PrB2Rh2C is a metallic conductor, and has no band gap.

InRh2U2 is metallic, so its band gap is 0 eV.

U2RhIn8 is a metal ($E_g$ = 0 eV).

Ca3B6Rh8 has a band gap of 0 eV. It is a metal.

For CeRhAl4Si2, the band gap is zero.

LiRh is a metallic conductor, and has no band gap.

The band gap of W3Re is 0 eV, as it is metallic.

Hf5Re24 is a metal, with no band gap.

VRe3 has a band gap of 0 eV. It is a metal.

Re3B has a band gap of 0 eV. It is a metal.